Table 6. Band gap of some solids
Material	Eg (eV)
Cs(SbS2)2	2.05
AlSb	1.6
BaFe4Sb12	0
FeNiSb6	0.16